Li₂TiTeO₆ is a wide-gap material with a gap of 3.67 eV. The gap of lithium iron(III) diphosphate (LiFeP₂O₇) is 2.58 eV. Eg(LiTa₃(Bi₂O₇)₂) = 3.5 eV. The accepted value for the gap of LN is approximately 4.0 eV. Li₂MgSnSe₄ and lithium chloride (LiCl) have gaps of 2.62 and 9.4 eV, respectively. For LiGa₂Rh, the gap is zero. The gap of Li₃GaP₂ (2.18 eV) is narrower than that of LiSi₂N₃ (6.4 eV). The conduction band of Li₂CuMo₂O₈ lies 1.54 eV above its valence band.